Consider CaAl2S4, which has a band gap of around 4.63 eV.

The band gap of Al0.8Ga0.2Sb is around 1.49 eV.

Ce3Al11 has no band gap: it is a metal.

For CuAlSe2, the band gap is 2.67 eV.

Ti3AlC2 has a band gap of 0 eV. It is a metal.

Al is a metallic conductor, and has no band gap.

NaAl11O17 is known to have a band gap of about 6.0 eV.

What is the band gap of AlLa? It has none, as it is a metal.

Al2NpPd5 is a metallic conductor, and has no band gap.

PuAl2 is a metal, with no band gap.